KAg₂PS₄ has a wider band gap (2.92 eV) than Ba₃Zr₂S₇ (1.28 eV). What is the band gap of ruthenium disulfide (RuS₂)? It is around 1.3 eV. Ag₇PbP₃S₁₂ has a band gap of approximately 2.09 eV. Mn₃As₂H₂₆S₈N₁₀ (E_g = 2.46 eV) is a semiconductor. NaIn₅S₈ (E_g = 2.4 eV) is a semiconductor.